Laboratory data

Task: give the experimental result for BaFe12O19 (P63/mmc, for Fe, 4 K).
Answer: ordered moment 4.3 μB

Task: give the experimental result for Cr4FeCuS8 (F-43m, powder, for Cr).
Answer: ordered moment 2.8 μB

Q: What ordered moment has been measured for NdN (Fm-3m, powder, for Nd)?
A: 2.7 μB.

Task: give the experimental result for Fe2B (I4/mcm, tetragonal CuAl2-type, for Fe).
Answer: ordered moment 1.9 μB

Q: What ordered moment has been measured for Fe(C2N3)2 (Pnnm, powder, for Fe)?
A: 4.5 μB.

Task: give the experimental result for CrBr3 (R-3, powder, rhombohedral layered, for Cr, 6 K).
Answer: ordered moment 2.7 μB

Task: give the experimental result for CuV2O6 (P-1, powder, triclinic, for Cu, 0 K).
Answer: ordered moment 0.72 μB

Task: give the experimental result for CaTi4(CuO4)3 (Im-3, for Cu, 2 K).
Answer: ordered moment 0.8 μB

Task: give the experimental result for Tb5Ni2In4 (Pbam, powder, for Tb, 2 K).
Answer: ordered moment 6.7 μB

Task: give the experimental result for HoFe10Mo2 (I4/mmm, for Ho, 6 K).
Answer: ordered moment 10 μB

Task: give the experimental result for NpS (Fm-3m, for Np).
Answer: ordered moment 0.7 μB

Q: What ordered moment has been measured for Sr2CoGe2O7 (P-421m, powder, for Co, 2.5 K)?
A: 2.8 μB.

Q: What ordered moment has been measured for ErRuSi (Pnma, powder, orthorhombic, for Er, 1.6 K)?
A: 5.9 μB.

Task: give the experimental result for O7Ru2Yb2 (Fd-3m, at 1.4 K, by neutron diffraction, on a powder, for Yb).
Answer: ordered moment 2 μB

Task: give the experimental result for NaMnP (P4/nmm, at 15 K, by neutron diffraction, for Mn).
Answer: ordered moment 3.6 μB

Task: give the experimental result for KCuF3 (I4/mcm, for Cu).
Answer: ordered moment 0.49 μB

Task: give the experimental result for La2CuO4 (Cmce, for Cu).
Answer: ordered moment 0.6 μB

Q: What ordered moment has been measured for SrMn2As2 (P-3m1, trigonal CaAl2Si2-type, for Mn)?
A: 3.6 μB.

Q: What ordered moment has been measured for ZnV2O4 (I41/amd, powder, for V, 1.8 K)?
A: 0.65 μB.